Experiments find that CuMnO2 (C2/m, roughly, at 4 K, by neutron diffraction, on a powder, for Mn) has an ordered moment of 3.03 μB.

Experiment gives NaFeAs (P4/nmm, for Fe) an ordered moment of 0.17 μB.

Experiments find that Nd2Ir2O7 (Fd-3m, powder, pyrochlore, for Ir) has an ordered moment of 0.34 μB.

Experiments find that Cr2F5 (C2/c, powder, for Cr, 2 K) has an ordered moment of 2.66 μB.

Experiment gives Ba2CoWO6 (Fm-3m, at 2 K, by neutron diffraction, on a powder, for Co) an ordered moment of 2 μB.

Experiments find that DyMnSi (Pnma, powder, for Mn, 2 K) has an ordered moment of 3.2 μB.

Experiment gives FeBW (Pnma, powder, for Fe, 8 K) an ordered moment of 0.8 μB.

Experiments find that MnPt0.5Ir0.5Sn (F-43m, cubic half-Heusler, for Mn, 2 K) has an ordered moment of 3.17 μB.

Experiments find that SrFeAsF (P4/nmm, in the orthorhombic phase below 180 K, at 2 K, by neutron diffraction, on a powder, for Fe) has an ordered moment of 0.58 μB.

Experiments find that NdMn1.4Co0.6Si2 (I4/mmm, ThCr2Si2-type tetragonal, for Nd, 1.5 K) has an ordered moment of 3.03 μB.

Experiment gives YCo4B (P6/mmm, the larger of two different cobalt moments, for Co) an ordered moment of 1.6 μB.

Experiments find that MnNi3 (Pm-3m, roughly, for Ni) has an ordered moment of 0.31 μB.

Experiments find that Li2MgMn3O8 (P4332, powder, cation-ordered cubic spinel, for Mn, 1.8 K) has an ordered moment of 3 μB.

Experiments find that Cr0.9625Fe0.0375 (Im-3m, for Cr, 4.2 K) has an ordered moment of 0.76 μB.

Experiment gives HoMn6Sn6 (P6/mmm, for Mn) an ordered moment of 2.39 μB.

Experiments find that BaMn2Bi2 (I4/mmm, at 4 K, by neutron diffraction, on a single crystal, for Mn) has an ordered moment of 3.83 μB.

Experiment gives Al(FeB)2 (Cmmm, at 8 K, by neutron diffraction, on a powder, for Fe) an ordered moment of 1.3 μB.

Experiments find that ZrFe2 (Fd-3m, opposite to the moments of iron, at 4.2 K, by polarised neutron diffraction, on a single crystal, for Zr) has an ordered moment of 0.32 μB.

Experiments find that Ba2Mn3Sb2O2 (I4/mmm, the larger of the two Mn sites' moments, at 6 K, by neutron diffraction, on a single crystal, for Mn) has an ordered moment of 3.62 μB.

Experiment gives FePt3 (Pm-3m, in the phase with alternating ferromagnetic (110) sheets, on a bulk sample, for Fe) an ordered moment of 3.3 μB.

Experiment gives Mn0.192Fe1.808AlB2 (Cmmm, for Fe, 8 K) an ordered moment of 1.25 μB.

Experiments find that Mn3Ga (I4/mmm, powder, for Mn) has an ordered moment of 3 μB.

Experiments find that UIr2Si2 (P4/nmm, for U) has an ordered moment of 0.1 μB.

Experiment gives Fe0.9Co0.1Pt (P4/mmm, 22 nm, L1_0 ordered, for Co, 300 K) an ordered moment of 1.33 μB.